Table 7. Band gap of some solids
Material	$E_g$ (eV)
BaLa2Ti3O10	3.33
Li2Nd2Ti3O10	3.65